NdIr2 (Fd-3m, give or take 0.016, by direct synthesis calorimetry) by measurement -> formation enthalpy -203 kJ/mol
InP (F-43m, 298 K) by measurement -> formation enthalpy -70 kJ/mol
Er0.75Yb0.25PO4 (I41/amd, 298 K) by measurement -> formation enthalpy -1970 kJ/mol
Y2.95Th0.05Fe5O12 (Ia-3d, doped, cubic garnet, 298 K) by measurement -> formation enthalpy -4990 kJ/mol
Co2Zr (Fd-3m, 298 K) by measurement -> formation enthalpy -107 kJ/mol
Gd2Ti2O7 (Fd-3m) by measurement -> formation enthalpy -3820 kJ/mol
Ti2Ga (P63/mmc, powder, 298 K) by measurement -> formation enthalpy -117 kJ/mol
K2Si4O9 (P-1, 298 K) by measurement -> formation enthalpy -4310 kJ/mol
Li2W0.975Mo0.025O4 (R-3, 298.15 K) by measurement -> formation enthalpy -1600 kJ/mol
CuN3 (I41/a) by measurement -> formation enthalpy 281 kJ/mol
TiPd3 (P63/mmc) by measurement -> formation enthalpy -260 kJ/mol
CuO (C2/c, 298 K) by measurement -> formation enthalpy -156 kJ/mol
MgPt3 (Pm-3m, powder, 298 K) by measurement -> formation enthalpy -178 kJ/mol
Li2S (Fm-3m, 298 K) by measurement -> formation enthalpy -441 kJ/mol
ScIr2 (Fd-3m, by direct synthesis calorimetry) by measurement -> formation enthalpy -199 kJ/mol
SnS (Pnma) by measurement -> formation enthalpy -100 kJ/mol